Titanium hydride is metallic, so its band gap is 0 eV. The valence and conduction bands of C28H20F4N6 are separated by approximately 0.81 eV. Lutetium dihydride (LuH2) has a band gap of 0 eV. It is a metal. What is the band gap of (NH4)2PtI6? It is 1.36 eV. With a band gap of approximately 1.57 eV, Cu2GeS2.4Se0.6 is a semiconductor. The band gap of dicobalt germanide (Co2Ge) is 0 eV, as it is metallic.